{"formula": "CuPt (R-3m, from the low-temperature heat capacity, on a sample with 50.44 at.% Pt)", "source": "experimental", "Debye temperature [K]": 314}